What is the band gap of Ni12P5? It has none, as it is a metal. Iridium diphosphide (IrP2) is characterized by a band gap of approximately 1.1 eV. For PrFe4P12, the band gap is zero. CuBi(PSe3)2 has a band gap of approximately 1.2 eV.